Table 7. Band gap of some solids
Material	$E_g$ (eV)
CdSc₂S₄	2.3
scandium orthoniobate	4.8
ScTlS₂	1.51
scandium phosphide	1.1
ScV0.4P0.6O4	3.61
ScAu	0
scandium (Sc)	0
ScPt₂	0
Cd0.45Mg0.55Se	2.82
lanthanum(III) selenide (La₂Se₃)	2.3